Band gap
- yttrium palladium borocarbide (YPd2B2C): 0 eV
- LuPd2Sn: 0 eV
- SrPd2P2: 0 eV
- polonium (Po): 0 eV